{"formula": "FePO4 (P3121, below 17 K, by neutron diffraction and Mössbauer spectroscopy, on a powder)", "source": "experimental", "direction of the moments": "along c"}
{"formula": "CeAuBi2 (P4/nmm, at 2.8 K, by neutron diffraction, on a single crystal)", "source": "experimental", "direction of the moments": "along c"}
{"formula": "LaCrGe3 (P63/mmc, at 5 K, by neutron diffraction, on a powder)", "source": "experimental", "direction of the moments": "along c"}
{"formula": "InNi2U2 (P4/mbm, of the U moments, for U)", "source": "experimental", "direction of the moments": "in the basal plane"}
{"formula": "EuRhGe3 (I4mm, from the magnetic susceptibility, on a single crystal)", "source": "experimental", "direction of the moments": "in the basal plane"}